Al1.02Ga0.98As2 (F-43m, photoluminescence, 2 K) | experimental | band gap 2.1 eV